Reported measurements

As measured, La3Se4 (I-43d, 298 K) is found to have a formation enthalpy of -1340 kJ/mol.
As measured, RbN3 (I4/mcm, 298 K) is found to have a formation enthalpy of -0.4184 kJ/mol.
Cs2NaLuCl6 (Fm-3m, ideal cryolite (elpasolite), cubic, 298 K) was studied experimentally, and its formation enthalpy equals -2390 kJ/mol.
As measured, BN (P63mc, powder, 298.15 K) is found to have a formation enthalpy of -263.2 kJ/mol.
RbClO3 (R3m, 298.15 K) was studied experimentally, and its formation enthalpy equals -402.9 kJ/mol.
Mg3(PO4)2 (P21/c, powder, 298 K) was studied experimentally, and its formation enthalpy equals -3780 kJ/mol.
YbPd (Pm-3m) was studied experimentally, and its formation enthalpy equals -132 kJ/mol.
As measured, Ag3Sb (Pmm2, powder) is found to have a formation enthalpy of -0.5199 kJ/mol.
ScIr2 (Fd-3m, powder) was studied experimentally, and its formation enthalpy equals -198.9 kJ/mol.
MgZn2 (P63/mmc, 298 K) was studied experimentally, and its formation enthalpy equals -41.4 kJ/mol.
MgCO3 (R-3c, 298.15 K) was studied experimentally, and its formation enthalpy equals -1111 kJ/mol.
As measured, AuSn4 (Aea2) is found to have a formation enthalpy of -39.5 kJ/mol.
AuCl (I41/amd, powder, 298.15 K) was studied experimentally, and its formation enthalpy equals -34.7 kJ/mol.
MgF2 (P42/mnm, 298 K) was studied experimentally, and its formation enthalpy equals -1124 kJ/mol.
SnS2 (P-3m1) was studied experimentally, and its formation enthalpy equals -153 kJ/mol.
AuSn (P63/mmc) was studied experimentally, and its formation enthalpy equals -30.8 kJ/mol.